| Material | Band gap (eV) |
|---|---|
| AgGaGe₂Se₆ | 2.15 |
| barium triselenide | 1.6 |
| Cd₄GeSe₆ | 1.77 |
| lead monoselenide | 0.27 |
| SnMo₆Se₈ | 0 |
| K₂Ag₂GeSe₄ | 2.0 |